CuGaTe₂ (Eg = 1.23 eV) is a semiconductor. AgInTe₂ is known to have a band gap of approximately 0.96 eV. Mo0.5Tc0.5 is a metal, with no band gap. The band gap of Tc is 0 eV, as it is metallic. ThTc₂ has no band gap: it is a metal. Be₂₂Tc has no band gap: it is a metal. TbV₂BiO₈ is a semiconductor. Its band gap is about 2.62 eV. Tb₄Ti(SeO)₄ is a narrow-gap material. Its band gap is about 0.33 eV. With a band gap of approximately 2.44 eV, Tb₄GaSbS₉ is a semiconductor. Another example is PbTb₂Te₄, with a band gap of 0.49 eV.